MnP is a metal ($E_g$ = 0 eV). Ga0.2In0.8P is a semiconductor whose band gap is 1.54 eV. CrPS4 (C2) possesses a band gap of 2.0 eV. For Cu2PHO5, the band gap is about 3.2 eV. What is the band gap of Ag6Ge10P12? It is around 0.76 eV. Sr4Sc2O6Ni2P2 is metallic, so its band gap is 0 eV. The conduction band of KP15 lies around 1.8 eV above its valence band. LaCd3P3's band gap is 0.73 eV. Take the band gap of GaP0.2As0.8 to be 1.65 eV. Take the band gap of MnP4 (C2/c) to be about 0.28 eV.